Cs₄CuSb₂Cl₁₂'s energy gap is 1.0 eV.

Sb₂S₃ is a semiconductor with an energy gap of 1.7 eV.

GaAs0.2Sb0.8 is a semiconductor with an energy gap of approximately 0.68 eV.

Sr₂Sb₂Se₃O₂ has an energy gap of 1.72 eV.

Consider Cs₂AgSbBr₆, which has an energy gap of approximately 1.64 eV.

K₂CsSb exhibits an energy gap of around 1.0 eV.